What is the band gap of Tc3Mo? It has none, as it is a metal.

Consider RbTb2CuSe4, which has a band gap of about 1.62 eV.